For Tl₃PS₄, E_g = 2.2 eV.

SiP (E_g = 1.71 eV) is a semiconductor.

Pb₂P₂Se₆ is a semiconductor whose gap is about 1.88 eV.

Consider Rb₆(PS₅)(P₂S₁₀), which has a gap of 2.3 eV.